formula	magnetic order (measured)
GdFe3(BO3)4 (P3121, of the Fe moments, by antiferromagnetic resonance, on a single crystal, at low temperature, for Fe)	antiferromagnetic
NdSiRu (P4/nmm, of the Nd moments, by neutron diffraction, at low temperature, for Nd)	antiferromagnetic
HoNiSi2 (Cmcm, of the Ho moments, by magnetic measurements, on a polycrystal, at low temperature, for Ho)	antiferromagnetic
SmAu3Al7 (R-3c, incommensurate, with k = (0.30, 0, 1.33), at 0.3 K, by neutron diffraction, on a single crystal)	antiferromagnetic
SrCoO3 (Pm-3m, at 1.5 K, by neutron diffraction, on a powder)	ferromagnetic
CaFe2P2 (I4/mmm)	none
SmH2 (Fm-3m, from the magnetic susceptibility, at low temperature)	antiferromagnetic
GdCuSi (P63/mmc, at low temperature)	antiferromagnetic
V3S4 (C2/m, at low temperature)	antiferromagnetic
NaFeAs (P4/nmm, in collinear stripes, doubling the cell along c, at 5 K, by neutron diffraction, on a single crystal)	antiferromagnetic
TbTe3 (Cmcm, with an incommensurate modulation, at 2 K, by neutron diffraction, on a single crystal)	antiferromagnetic
YbMnSb2 (Pnma, orthorhombic Pnma)	antiferromagnetic
EuRu4Sb12 (Im-3, of the Eu moments, by magnetisation measurements, on a single crystal, at low temperature, for Eu)	ferromagnetic
YbMgAu (Pnma, down to about 2 K, by heat capacity, on a polycrystal)	none
LaVGe3 (P63/mmc, by magnetic measurements, on a polycrystal)	none
Ni2Mn1.4In0.6 (Fm-3m, cubic L2_1 austenite)	ferromagnetic
NdSi2Ru2 (I4/mmm, of the Nd moments, by magnetic measurements, at low temperature, for Nd)	ferromagnetic
TbSiIr (Pnma, by magnetic measurements, on a polycrystal, at low temperature)	antiferromagnetic
Pb2VO(PO4)2 (P21/c, monoclinic layered vanadophosphate, 1.5 K)	antiferromagnetic
Zr2NiP2 (P63/mmc, down to 1.8 K, by magnetisation measurements, on a polycrystal)	none
Na3Fe(PO4)2 (C2/c, powder, monoclinic)	antiferromagnetic
NiCr2O4 (I41/amd, noncollinear, at 2 K, by magnetometry, on a powder)	ferrimagnetic
CuBi2O4 (P4/ncc, with spins stacked ferromagnetically along [001], by neutron diffraction, at low temperature)	antiferromagnetic
Y2NiMnO6 (P21/c, powder, monoclinic cation-ordered double perovskite, 10 K)	ferromagnetic